Ag₂F
Band gap: 0 eV

Ba2MnO2Ag1.86Se2
Band gap: 1.18 eV